Measured properties

Ag3AuTe2 (I4132, powder, cubic petzite): cubic to orthorhombic, mixed phases between 13 and 20 GPa by measurement -> value 16 GPa